By experiment, one obtains for Li6.25PS4.2O1.05Cl0.75 (F-43m, cubic argyrodite) a unit cell of a = 9.851 Å.
Measurements on W0.5Mo0.5B2 (P63/mmc) yield a unit cell of a = 2.997 Å, c = 13.917 Å.
Measurements on C5H6O2N2S (P-1, 123 K) yield a unit cell of 10.35 Å³ per atom.
Measurements on Cu1.93Zn0.98Si1.03Se4 (Pmn21, 295 K) yield a unit cell of a = 7.822 Å, b = 6.73 Å, c = 6.45 Å.
By experiment, one obtains for Mn3Si (Fm-3m) a unit cell of a = 5.722 Å, 11.71 Å³ per atom.
Measurements on HgAs2H2F14 (P-1, 150 K) yield a unit cell of 13.33 Å³ per atom.
Measurements on AgC6O3NH6S (P21/c, 293 K) yield a unit cell of 10.59 Å³ per atom.
By experiment, one obtains for Ag3AsS3 (C2/c) a unit cell of 21.45 Å³ per atom.
Measurements on Ce2Pd2Cd (P4/mbm) yield a unit cell of a = 7.779 Å, c = 3.933 Å.
By experiment, one obtains for RbVF3 (Pm-3m) a unit cell of a = 4.182 Å, 14.63 Å³ per atom.
By experiment, one obtains for LiMnCrF6 (P321, powder) a unit cell of a = 8.654 Å.
By experiment, one obtains for BaGe7P12 (R-3, powder) a unit cell of a = 12.631 Å.